Measured properties

By experiment, one obtains for Cu2Te2Cl0.54Br1.46O5 (P-4, for Cu, 2 K) an ordered moment of 0.58 μB.

Measurements on Nd2NaRuO6 (P21/c, powder, monoclinic double perovskite, for Nd, 4 K) yield an ordered moment of 2.31 μB.